When YNiSn (Pnma, at 78 K, by ¹¹⁹Sn Mössbauer spectroscopy, on a polycrystal, for Sn) is measured, the quadrupole splitting is 0.83 mm/s. When Na4FeO4 (P-1, at 295 K, by Mössbauer spectroscopy, on a powder, for Fe) is measured, the quadrupole splitting is 0.41 mm/s. Researchers measured RbFeS2 (C2/c, at room temperature, by Mössbauer spectroscopy, on a polycrystal, for Fe) and found that its quadrupole splitting is 0.45 mm/s. Researchers measured FeAs (Pnma, at 295 K, for Fe) and found that its quadrupole splitting is 0.55 mm/s. When AsFeO3Sr2V (P4/nmm, from 7 to 293 K, by Mössbauer spectroscopy, on a polycrystal, for Fe) is measured, the quadrupole splitting is 0.27 mm/s. Researchers measured SnO2 (P42/mnm, from 20 to 300 K, by ¹¹⁹Sn Mössbauer spectroscopy, for Sn) and found that its quadrupole splitting is 0.54 mm/s. When FeSb2 (Pnnm, at 4.2 K, by Mössbauer spectroscopy, on single crystals, for Fe) is measured, the quadrupole splitting is 1.573 mm/s. When Fe3H6KO14S2 (R-3m, at room temperature, by Mössbauer spectroscopy, for Fe) is measured, the quadrupole splitting is 1.15 mm/s. Researchers measured Sn (I41/amd, for Sn) and found that its quadrupole splitting is 0.23 mm/s. Researchers measured CeFeAsO (P4/nmm, zero within the error, as an unsplit line, at 294 K, by Mössbauer spectroscopy, on a polycrystal, for Fe) and found that its quadrupole splitting is 0 mm/s. When KAuC2N2 (R-3, by Mössbauer spectroscopy, for Au) is measured, the quadrupole splitting is 10.2 mm/s.